Another example is K₂TeI₆, with a band gap of 1.38 eV. The valence and conduction bands of BiSI are separated by 1.63 eV. Pb3.0SBr1.2I2.8 is known to have a band gap of 2.26 eV. Consider LaI₃, which has a band gap of approximately 3.3 eV. For Ba1.8H2.6I, the band gap is 3.1 eV. CsAu(IO₃)₄'s band gap is approximately 2.6 eV.